According to lab measurements, Cu3Sn (Pmmn, polycrystal, 293 K) has a linear thermal expansion coefficient of 19 10⁻⁶/K. According to lab measurements, CaCO3 (Pnma, powder, aragonite, 298 to 1000 K) has a linear thermal expansion coefficient of 21.7 10⁻⁶/K. In the laboratory, Be (P63/mmc, polycrystal, 298 K) shows a linear thermal expansion coefficient of 11.3 10⁻⁶/K. According to lab measurements, IrSi (Pnma, powder, along b, 298 to 1373 K) has a linear thermal expansion coefficient of 28.53 10⁻⁶/K. According to lab measurements, Zr (P63/mmc, polycrystal, 298 K) has a linear thermal expansion coefficient of 5.7 10⁻⁶/K. According to lab measurements, Al2O3 (R-3c, in the basal plane, 300 K) has a linear thermal expansion coefficient of 5.15 10⁻⁶/K. In the laboratory, Zr2Ni (I4/mcm, powder, in the basal plane, 303 to 570 K) shows a linear thermal expansion coefficient of 13 10⁻⁶/K. In the laboratory, MgAgSb (I-4c2, powder, along c, 300 to 573 K) shows a linear thermal expansion coefficient of 33 10⁻⁶/K. According to lab measurements, Er2Si2O7 (C2/m, polycrystal, 295 to 1523 K) has a linear thermal expansion coefficient of 4.3 10⁻⁶/K. According to lab measurements, Gd2Cu1.9Co0.1In (P4/mbm, 295 K) has a linear thermal expansion coefficient of 8.33 10⁻⁶/K. According to lab measurements, Ba2LaNbO6 (C2/m, polycrystal, 97% dense, 295 K) has a linear thermal expansion coefficient of 7.71 10⁻⁶/K. In the laboratory, MgTi2O5 (Cmcm, powder, pseudobrookite, along a, 298 to 873 K) shows a linear thermal expansion coefficient of 3.76 10⁻⁶/K. According to lab measurements, CaWO4 (I41/a, along c, 303 K) has a linear thermal expansion coefficient of 12.38 10⁻⁶/K. In the laboratory, Nb4AlC3 (P63/mmc, polycrystal, along c, 298 to 873 K) shows a linear thermal expansion coefficient of 5.4 10⁻⁶/K. According to lab measurements, HfC0.94 (Fm-3m, 85.3% dense, 298 to 2273 K) has a linear thermal expansion coefficient of 7.66 10⁻⁶/K. In the laboratory, Eu (Im-3m, 295 K) shows a linear thermal expansion coefficient of 35 10⁻⁶/K. In the laboratory, Fe0.9934Ti0.0018Mn0.0028S1.002 (P4/nmm, along c, 293 to 453 K) shows a linear thermal expansion coefficient of 29.8 10⁻⁶/K. In the laboratory, In0.96Ag3.04 (P63/mmc, 343 to 523 K) shows a linear thermal expansion coefficient of 18.63 10⁻⁶/K. In the laboratory, HfSiO4 (I41/amd, 298 to 1573 K) shows a linear thermal expansion coefficient of 3.6 10⁻⁶/K. In the laboratory, CsAlSiO4 (Pna21, powder, along c, 273 K) shows a linear thermal expansion coefficient of 0.36 10⁻⁶/K. According to lab measurements, Pt (Fm-3m, polycrystal, 293 K) has a linear thermal expansion coefficient of 8.931 10⁻⁶/K. In the laboratory, NbO (Pm-3m, 295 to 1123 K) shows a linear thermal expansion coefficient of 4.8 10⁻⁶/K. In the laboratory, TiC0.6N0.4 (Fm-3m, 298 to 1273 K) shows a linear thermal expansion coefficient of 8.63 10⁻⁶/K. According to lab measurements, AlPO4 (P3121, along c, 298 K) has a linear thermal expansion coefficient of 9.7 10⁻⁶/K.